Measured properties

- Al2SiO5 (P-1, 298 to 1073 K): linear thermal expansion coefficient (measured) 8.4 10⁻⁶/K
- HgBr (I4/mmm, in the basal plane, 300 to 450 K): linear thermal expansion coefficient (measured) 64 10⁻⁶/K
- PbIn6Te10 (P3221, in the basal plane, 298 to 723 K): linear thermal expansion coefficient (measured) 15 10⁻⁶/K
- Nd2CuO4 (I4/mmm, powder, in the basal plane, 298 to 1123 K): linear thermal expansion coefficient (measured) 12 10⁻⁶/K